| composition | resistivity [μΩ cm], lab-measured |
|---|---|
| CoSi2 (Fm-3m, film, 295 K) | 19 |
| CaAgBi (P63mc, in the basal plane, 300 K) | 46.2 |
| NdAl1.11Si0.89 (I41/amd, 298 K) | 39 |
| NbTe4 (P4/mcc, along c, 295 K) | 59.2 |
| Sr(CuAs)2 (I4/mmm, in the basal plane, 300 K) | 54 |
| ZrH1.96 (I4/mmm, 295 K) | 24.7 |
| RuB2 (Pmmn, orthorhombic layered, puckered boron honeycomb, 315 K) | 22.5 |
| MnSi (P213, cubic B20, 295 K) | 180 |
| PrAl1.19Si0.81 (I41/amd, 298 K) | 60 |
| EuGePt (P213, 295 K) | 145 |
| LaFeAsO (P4/nmm, polycrystal, 295 K) | 4000 |
| Ca3PbN (Pm-3m, polycrystal, 295 K) | 500 |
| Ba2N (R-3m, 293 K) | 160 |
| Ca5MnPb3 (P63/mcm, 295 K) | 135 |
| Co0.96Pt1.04 (P4/mmm, film, 40 nm, 300 K) | 30.2 |
| Th (Fm-3m, 295 K) | 15.4 |